What is the forbidden gap of calcium disilicide? It has none, as it is a metal.

LaRh3Si2 is a metallic conductor, and has no forbidden gap.

LuCu2Si2 is a metal, with no forbidden gap.

SiSn2S4 possesses a forbidden gap of around 2.0 eV.

Pr5Si3 is metallic, so its forbidden gap is 0 eV.

Al4SiC4 ($E_g$ = 2.5 eV) is a semiconductor.

The forbidden gap of trivanadium silicide is 0 eV, as it is metallic.

Al2SiO5 is known to have a forbidden gap of around 9.4 eV.

Mn15Si26 is a semiconductor whose forbidden gap is 0.7 eV.

Dicalcium silicide (Ca2Si) has a forbidden gap of 0.9 eV.